KHfCuS₃ is a semiconductor. Its band gap is about 1.7 eV. RbHfCuSe₃ is known to have a band gap of 1.2 eV. Hf₅Re₂₄ is a metal, with no band gap. HfS1.2Se0.8 exhibits a band gap of 1.66 eV. Hf is a metallic conductor, and has no band gap. HfN has no band gap: it is a metal.